Measured properties

formula	unit cell (measured)
Ba3SrNb2O9 (P63/mmc)	a = 6.064 Å, c = 15.38 Å, 16.33 Å³ per atom